SnS0.1Se0.9
Band gap: 0.86 eV

CdSe
Band gap: 1.74 eV

Se (hexagonal)
Band gap: 1.8 eV

KPbBiSe3
Band gap: 0.58 eV

Na2ZnSe2
Band gap: 2.9 eV

Li2BaGeSe4
Band gap: 2.4 eV